$E_g$(CsLaGeS4) = 3.6 eV.

The bandgap of Cs2SnCl2.68Br3.32 is about 3.55 eV.

CsPbBr0.9Cl2.1 is characterized by a bandgap of 2.72 eV.

Take the bandgap of CsSnBrCl2 to be around 2.42 eV.

Cs2HgSn3Se8 has a bandgap of approximately 1.96 eV.

Cs2HgSn3S8 possesses a bandgap of 2.72 eV.